It takes 3.2 eV to lift an electron across the band gap of Hg3Se2Cl2.

Consider KHgSbSe3, which has a band gap of approximately 1.85 eV.

BaHgSe2 possesses a band gap of about 1.56 eV.

It takes 2.1 eV to lift an electron across the band gap of C4H19Cs19Hg7N4Se19.